{"formula": "BaTiO3 (P63/mmc, 6-layer polytype, powder): Fraction of the corner-sharing octahedral Ti sites (2a) occupied by Sc in 6H BaTi0.8Sc0.2O2.9 (random substitution would give 0.2)", "source": "experimental", "value [Sc atoms per site]": 0.526}